Laboratory data

As measured, LiAl(SiO3)2 (C2/c, along a) is found to have a static permittivity of 7.3.
Ba2DyNbCe0.018O6.04 (I4/m, 96% dense) was studied experimentally, and its static permittivity equals 38.9.
Ca3TaGa3Si2O14 (P321, in the basal plane, 296 K) was studied experimentally, and its static permittivity equals 15.31.
MnO (R-3m, 5 K) was studied experimentally, and its static permittivity equals 20.6.